Values from experiment

When FeSi (P213) is measured, the shear modulus is 116 GPa. Researchers measured ZnS (P63mc) and found that its shear modulus is 33 GPa.